composition & method & work function [eV] \\
\hline
Ni (Fm-3m, (111) face) & experiment & 5.27 \\
C (P63/mmc, monolayer, graphene monolayer) & experiment & 4.47 \\
Au (Fm-3m, film) & experiment & 5.15 \\
Pd (Fm-3m, (110) face) & experiment & 5.13 \\
V2O5 (Pmmn, surface, (001) face, orthorhombic layered, 300 K) & experiment & 6.4 \\
C (P63/mmc, monolayer, graphene monolayer on H-terminated SiC) & experiment & 4.79 \\
BiSI (Pnma, film) & experiment & 4.5 \\
NiTe2 (P-3m1, film, 3 layers, (0001) face) & experiment & 4.71 \\
TaSe2 (P63/mmc, film, 4 layers) & experiment & 5.5 \\
Cs2AgBiBr6 (Fm-3m, film, cubic double perovskite) & experiment & 4.99 \\
Co (P63/mmc, surface, hcp) & experiment & 4.92 \\
CeB6 (Pm-3m, (001) face) & experiment & 2.6 \\
Pt (Fm-3m, surface, (100) face, fcc) & experiment & 5.75 \\
Cu (Fm-3m, surface, (110) face, fcc) & experiment & 4.56 \\
CsPbBr3 (Pnma, film) & experiment & 5.32 \\
Ir (Fm-3m, (001) face) & experiment & 5.86 \\
P (Cmce, (010) face) & experiment & 3.9 \\
W (Im-3m, (210) face) & experiment & 4.38 \\
Dy (P63/mmc, film) & experiment & 3.2 \\
PtTe2 (P-3m1, (001) face, 1T) & experiment & 4.65 \\
V3Si (Pm-3n, surface, (001) face, A15 (beta-tungsten structure)) & experiment & 4.4 \\
Cu (Fm-3m, (112) face) & experiment & 4.53 \\
K (Im-3m, film, 26.8 nm, 80 K) & experiment & 2.49 \\
CuSbS2 (Pnma, film, chalcostibite) & experiment & 4.34 \\
Sn (I41/amd, surface) & experiment & 4.14 \\
Y2C (R-3m, polycrystal) & experiment & 2.9 \\
GdB6 (Pm-3m, (001) face) & experiment & 3.8 \\
Cs (Im-3m, polycrystal, 300 K) & experiment & 1.92 \\
MoSe2 (P63/mmc, monolayer, hexagonal monolayer, 300 K) & experiment & 4.27 \\
ZnO (P63mc, surface, wurtzite) & experiment & 4.08 \\
SrTiO3 (Pm-3m, surface, (100) face, perovskite) & experiment & 4.3 \\
Mo (Im-3m, (100) face) & experiment & 4.45 \\